Rb₃Cu₈Se₆
Band gap: 0 eV

Cu₃LiSn₂O₆
Band gap: 2.2 eV

Cu0.2Ag0.8InTe2
Band gap: 0.93 eV

BaSr₂Sc₂Cu₂S₂O₅
Band gap: 3.21 eV

Ba₃Sc₂Cu₂Se₂O₅
Band gap: 3.09 eV

CuAlBrCl₃
Band gap: 4.39 eV